Going from CuInS0.4Se1.6 to Al₂Ag₂Bi₂S₃Cl₈, the band gap rises from 0.99 eV to 2.2 eV.